Table 8. Band gap of some solids
Material	E_g (eV)
BiTeBr	0.62
Li2CO3	7.5